Values from experiment

Q: What ordered moment has been measured for TbMn2Si2 (I4/mmm, powder, for Tb, 4.2 K)?
A: 8.9 μB.